Thallous chloride (TlCl) has a wider band gap (3.2 eV) than CuBiSeCl2 (1.33 eV). Mercury dichloride (HgCl2) is a wide-gap material with a band gap of around 4.4 eV. With a band gap of 6.39 eV, KZn2BO3Cl2 is an insulator. For Cs2FeAgCl6, the band gap is approximately 1.55 eV. With a band gap of about 3.35 eV, cobaltous chloride (CoCl2) is a wide-gap material.